Dy4O4Se3 is a semiconductor whose forbidden gap is 1.32 eV. In2Cu0.9AgTe4 exhibits a forbidden gap of approximately 0.89 eV.